Reported measurements

formula	value (experimental) [1e-4 1/kbar]
ZrFe2 (Fd-3m): Relative change of the magnetic hyperfine field at the Fe site of ZrFe2 (an indirect gauge of the Fe moment) with hydrostatic pressure, d ln(H_hf)/dp, up to 0.8 GPa; negative means that compression lowers the field's magnitude	-7.3